Laboratory data

composition	unit cell (measured)
KNiCl3 (P63cm)	a = 11.79 Å, c = 5.93 Å, 23.8 Å³ per atom
Ba0.96Ca0.04TiO3 (P4mm, 295 K)	a = 3.99 Å, c = 4.03 Å
NiCo2O4 (Fd-3m, powder, cubic spinel)	a = 8.11 Å
Mo2Ga2C (P63/mmc)	a = 3.03 Å, c = 18.11 Å
Cu2Ag3 (Fm-3m, 299 K)	a = 3.92 Å
KRbGa2H4 (Cmcm, 298 K)	a = 5.59 Å, b = 12.23 Å, c = 4.55 Å
C10H2CuF12O4 (P-1, 100 K)	a = 5.43 Å, b = 5.85 Å
V0.95Mo0.05O2 (P42/mnm, tetragonal rutile-type (average structure), 300 K)	a = 4.56 Å, c = 2.85 Å
La0.87Sm0.13FeAs0.91P0.09O (P4/nmm, tetragonal ZrCuSiAs-type, 300 K)	a = 4.02 Å, c = 8.66 Å
Li1.15Ni0.45Ti0.3Mo0.1O1.85F0.15 (Fm-3m, powder, cation-disordered rocksalt)	a = 4.14 Å
PuFeAsO (P4/nmm, powder, tetragonal ZrCuSiAs-type, 300 K)	a = 3.92 Å, c = 8.5 Å
Rb2IrF6 (P-3m1, 296 K)	a = 5.97 Å, c = 4.79 Å, 16.5 Å³ per atom
La0.3Y0.7FeAsO (P4/nmm, tetragonal 1111 (ZrCuSiAs type))	a = 3.96 Å, c = 8.6 Å
C5H6O3N2 (P21/c, 290 K)	10.1 Å³ per atom
Ti0.99Ru0.01O2 (I41/amd, nanostructure)	c = 9.53 Å
Tb2Mn2O7 (Fd-3m)	a = 9.97 Å
Na9Co2O7 (Pca21)	a = 9.55 Å, b = 9.9 Å, c = 10.19 Å, 13.4 Å³ per atom
Gd2O3 (Ia-3, 293 K)	a = 10.81 Å, 15.8 Å³ per atom
K3FeC6N6 (P21/c)	18.3 Å³ per atom
BaFe2O4 (Pnma)	a = 10.88 Å, b = 17.35 Å, c = 9.34 Å, 15.7 Å³ per atom
Na (Im-3m, 90 K)	a = 4.24 Å
BiSbS3 (Pnma)	a = 11.26 Å, b = 3.91 Å, c = 11.19 Å
CaAlB3O7 (Cmme)	a = 7.97 Å, b = 11.72 Å, c = 4.37 Å, 8.5 Å³ per atom
C9H5ClN2O2 (P-1, 293 K)	10.9 Å³ per atom